For Pb2Ge(SeO3)4, E_g = 4.1 eV.

KCeSe4 is a semiconductor. Its forbidden gap is 1.59 eV.

How wide is the forbidden gap in La2Se3? It's 2.3 eV.

The conduction band of KZrCuSe3 lies 0.9 eV above its valence band.